Laboratory data

## GdSb (Fm-3m)
Measured results
unit cell: a = 6.217 Å, 30.04 Å³ per atom

## Fe3C (Pnma)
Measured results
unit cell: a = 5.092 Å, b = 6.741 Å, c = 4.527 Å, 9.71 Å³ per atom

## NaB(CN)4 (Fd-3m)
Measured results
unit cell: a = 11.68 Å

## N2H16PbC6P2O6 (C2/c, 100 K)
Measured results
unit cell: 9.24 Å³ per atom

## NaNi3P4H8NO16 (C2/c)
Measured results
unit cell: 9.92 Å³ per atom

## Nd4Mn2Cd0.92Ge2.22Si1.78 (C2/m, 296 K)
Measured results
unit cell: a = 16.224 Å, b = 4.305 Å, c = 7.305 Å

## V2GeC (P63/mmc, powder)
Measured results
unit cell: a = 3.003 Å

## Mn0.1Fe1.9AlB2 (Cmmm)
Measured results
unit cell: a = 2.927 Å, b = 11.025 Å, c = 2.87 Å

## Co0.6Fe0.4Ge (P213, film)
Measured results
unit cell: a = 4.655 Å

## C8H9O3 (P-1, 299 K)
Measured results
unit cell: 9.42 Å³ per atom

## Cu3Ge (Pmmn, film)
Measured results
unit cell: a = 4.204 Å

## Li2Te2O5 (Pccn)
Measured results
unit cell: a = 8.17 Å, b = 24.165 Å, c = 5.194 Å, 14.24 Å³ per atom

## MnCN10H6 (P21/c, 230 K)
Measured results
unit cell: 11.12 Å³ per atom

## CaMnBi2 (P4/nmm)
Measured results
unit cell: a = 4.5 Å, c = 11.08 Å

## ZrNiSn (F-43m, powder)
Measured results
unit cell: a = 6.109 Å

## Ca1.975Mg0.025SiO4 (P21/c)
Measured results
unit cell: a = 5.508 Å, b = 6.754 Å